Table 4. Band gap of some solids
Material	E_g (eV)
BaO3Os	0
Bi4Cl3IO4	2.24
BaGeOS2	4.43
Li0.062Ni0.938O	3.89
TmV2BiO8	2.61
ThTeO	1.45
Ag2MoO4	3.38
La3Ir3O11	0.06
LaScO3	6.0
Ca3Al2Ge3O12	6.0